Cs₂NaYI₆ is known to have a band gap of 3.65 eV. YSe is a metal, with no band gap. TeY has no band gap: it is a metal. The band gap of Al₂Y is 0 eV, as it is metallic.